Experimental results

[measured] GdB6 (Pm-3m, powder): unit cell = a = 4.11 Å
[measured] La2Ni3 (Cmce): unit cell = a = 5.114 Å, b = 9.732 Å, c = 7.907 Å, 19.68 Å³ per atom
[measured] SbAsO3 (P21/c): unit cell = a = 4.58 Å, b = 13.16 Å
[measured] K2CaP2O7 (P21/c, 293 K): unit cell = 14.64 Å³ per atom